Band gap
- SrCdGeS4: 2.6 eV
- BaHgGeSe4: 2.49 eV
- GeS0.39Se0.61: 1.33 eV
- YCr6Ge6: 0 eV
- La4Ge3S6O6: 3.67 eV
- Si0.046Ge0.945Sn0.009: 0.7 eV